The bandgap in ScV0.3P0.7O4 amounts to 3.94 eV.

CeOs4P12 exhibits a bandgap of 0.3 eV.

Take the bandgap of LiMgP to be 2.43 eV.

The bandgap in Co(SiP)3 amounts to around 1.46 eV.

For LaRhP, the bandgap is zero.

Another example is NiPSe3, with a bandgap of around 1.2 eV.

Cd3P2 is a semiconductor whose bandgap is 0.55 eV.

The bandgap in Ag6Ge10P12 amounts to approximately 0.76 eV.

The bandgap in In(PO3)3 amounts to 5.6 eV.

Another example is NaB3P2S10, with a bandgap of 3.42 eV.